For Bi2Se3, E_g = 0.27 eV.

The conduction band of Bi0.6Sb1.4Te3 lies 0.18 eV above its valence band.

Zr3Bi has no band gap: it is a metal.

For EuCuBi, the band gap is zero.